## Yb5Ga2Sb6 (Pbam, 296 K)
Experimental results
unit cell: a = 7.277 Å, b = 22.91 Å, c = 4.398 Å, 28.20 Å³ per atom

## Ca(AlSi)2 (P-3m1)
Experimental results
unit cell: a = 4.13 Å, c = 7.145 Å

## CoCr2O4 (Fd-3m, nanostructure)
Experimental results
unit cell: a = 8.321 Å

## LaFe4As12 (Im-3)
Experimental results
unit cell: a = 8.325 Å

## H6C2O (Pc, 87 K)
Experimental results
unit cell: 8.29 Å³ per atom

## ThIr5 (P6/mmm)
Experimental results
unit cell: a = 5.335 Å, c = 4.286 Å, 17.61 Å³ per atom

## H7C6SN (P21/c, 295 K)
Experimental results
unit cell: 10.77 Å³ per atom

## PrTiGe (P4/nmm)
Experimental results
unit cell: a = 4.117 Å, c = 7.872 Å, 22.24 Å³ per atom